For Cd4P2Cl3, the forbidden gap is 2.21 eV.

Pb3P2S8 is a semiconductor whose forbidden gap is around 2.4 eV.

RbPAuSe3 is a semiconductor. Its forbidden gap is 1.95 eV.

RuPAs has a 0.8 eV forbidden gap.